- CdS (Fm-3m): Indirect band gap of rock-salt CdS under hydrostatic pressure, in the range just above its formation at about 28 kbar, where the gap barely changes with pressure up to about 60 kbar (the gap itself, not a shift): value (lab-measured) 1.7 eV
- ZnSnP2 (I-42d): Photon energy of the room-temperature emission from the conduction band minimum to the acceptor level assigned to the Zn-on-Sn antisite; it lies below the band-to-band emission at 1.69 eV in the same spectrum: value (lab-measured) 1.59 eV
- GaAs (F-43m, film, 0 K): Allowed direct gap (valence-band top to the Gamma-derived conduction state, above the minimum gap) of the (GaAs)6/(AlAs)6 (001) superlattice (n = 6), measured and extrapolated to 0 K: value (lab-measured) 2.03 eV
- Co (Fm-3m): Heat of solution of carbon in fcc cobalt, per C atom, relative to precipitated graphitic carbon (positive: dissolving costs energy, and precipitation releases it). It is the Arrhenius slope of the carbon solubility against inverse temperature, and includes a magnetic contribution from ferromagnetic Co. The dissolved carbon in real cobalt is interstitial, not substitutional: value (lab-measured) 0.791 eV
- BaSnO3 (Pm-3m): Approximate increase of the direct optical gap (Burstein-Moss shift from conduction-band filling) of BaSnO3 on La doping of the Ba site to 2.39e20 electrons per cm3; doped minus undoped crystal (3.10 eV), positive means a wider optical gap: value (lab-measured) 0.23 eV
- NaBr (Fm-3m): Photon energy of the C absorption band of dilute Pb2+ dopant ions in NaBr (6s2 1S0 to 6s6p 1P1, the spin-allowed transition), lying below the host's absorption edge; the band's own energy, not a shift; Pb amount and temperature not stated: value (lab-measured) 5.64 eV
- Zr (P63/mmc): Lower bound on the formation energy of one vacancy in hcp Zr (the true value is at least this; positive means it costs energy to form): value (lab-measured) 1.5 eV
- W (Im-3m): Migration barrier of a single W vacancy in bcc tungsten, from vacancy recovery that sets in near 550 K, ±0.05 eV: value (lab-measured) 1.85 eV
- CdSe (P63mc, 90 K): Height of the deep Cu acceptor level above the valence band maximum in Cu-doped CdSe at 90 K (band gap less the photoconductivity threshold): value (lab-measured) 1.04 eV
- GaN (F-43m, film, 300 K): Room-temperature interband emission peak of a zincblende (001) GaN/AlN superlattice with unequal layers (40 periods of 2.1 nm GaN / 0.9 nm AlN / 1.6 nm GaN / 3 nm AlN), assigned to the 2.1 nm GaN wells; it lies above the 3.26 eV free-exciton peak of the cubic GaN buffer in the same sample: value (lab-measured) 3.64 eV
- InAs (F-43m): Bowing parameter b of the band gap of InAs1-xNx (N replacing As), from gaps measured for x from 0 to 0.0088; a positive b means the gap lies below the straight line between InAs and InN by b x(1-x); uncertainty 0.6 eV: value (lab-measured) 7.3 eV
- Xe (Fm-3m): Optical gap of solid xenon compressed to 44 GPa, from the onset of weak UV absorption attributed to indirect interband transitions (the gap itself, not a shift; uncertainty 0.3 eV): value (lab-measured) 3.9 eV